Experimental results

composition, source, value [degC/kbar]
Te (P3121): Slope dT/dP of the phase boundary between trigonal Te I and metallic Te II; negative means the transition pressure falls as temperature rises, lab-measured, -30
"CuPt (R-3m): Slope with pressure of the chemical order-disorder transition temperature of CuPt (L1_1 atomic order to disordered alloy), almost linear up to 80 kbar; negative means the transition temperature falls as pressure rises (uncertainty 0.1 degC/kbar)", lab-measured, -0.9